K2Cr3As3
Gap: 0 eV

PrAu2Si2
Gap: 0 eV

Ta3Au
Gap: 0 eV

Au5Sn
Gap: 0 eV